Table 2. Band-gap energy of some solids
Material	Eg (eV)
LiZnP	2.04
Lu2NiMnO6	1.56
Ir3Lu	0
LuGa3	0
Lu0.5Dy0.5VO4	3.64
Lu0.5Tb0.5VO4	3.0
Lu0.5Pr0.5VO4	3.21
Lu0.5Ho0.5VO4	3.68
LuFeO3	2.06
Ge10Ir4Lu5	0